HfGeTe4 is a semiconductor. Its band gap is 0.6 eV.

$E_g$(Zn3Pb3TeP2O14) = 4.9 eV.

What is the band gap of Te2V2O9? It is 2.0 eV.

Ditellurium iodide (Te2I)'s band gap is 0.69 eV.